Researchers measured GaAs0.795P0.205 (F-43m) and found that its highest zone-centre phonon is 357.2 cm⁻¹.
When Sr2Fe0.74Ni0.25Te0.90O6 (C2/m, 295 K) is measured, the highest zone-centre phonon is 752 cm⁻¹.
Researchers measured SnO2 (P42/mnm, powder, rutile, 80 K) and found that its highest zone-centre phonon is 779.5 cm⁻¹.
When CdTe (F-43m) is measured, the highest zone-centre phonon is 141 cm⁻¹.
Researchers measured ZrB12 (Fm-3m) and found that its highest zone-centre phonon is 1090 cm⁻¹.
Researchers measured PbTiO3 (P4mm, ceramic, tetragonal perovskite, 300 K) and found that its highest zone-centre phonon is 626.8 cm⁻¹.
Researchers measured Co3O4 (Fd-3m, powder, cubic spinel) and found that its highest zone-centre phonon is 686 cm⁻¹.
When Ba2CuGe2O7 (P-421m, 7 K) is measured, the highest zone-centre phonon is 844 cm⁻¹.